LiYF4 is an insulator with a bandgap of approximately 10.3 eV. Zn(OH)F possesses a bandgap of 3.6 eV. ThNF has a bandgap of around 3.0 eV. Another example is NbO2F, with a bandgap of approximately 3.2 eV.